Table 5. Forbidden gap of some solids
Material	Eg (eV)
LiMgP0.83V0.17O4	3.9
trimagnesium dinitride (Mg3N2)	2.8
Mg(ScSe2)2	2.3
Ni3Mn	0
Mn5Ge3	0
MnP4 (C2/c)	0.28